C2CoTh has a band gap of 0 eV. It is a metal. The band gap of VC is 0 eV, as it is metallic. B4C and C (diamond) have band gaps of 2.09 and 5.47 eV, respectively. ThC is a metallic conductor, and has no band gap. Mo3C2 is a metal (Eg = 0 eV).